Table 4. Gap of some solids
Material	$E_g$ (eV)
CsCu5S3	1.41
Cu3Sn	0
CsCu5Se3	1.4
YbPdCu4	0
EuErCuSe3	1.79
K2Cu2Sn2Se6	1.04
Hf3Fe(CuS4)2	0.22
CuGaSnSe4	1.42
Cu2GeS1.8Se1.2	1.43
Cu2BaGeSe4	1.88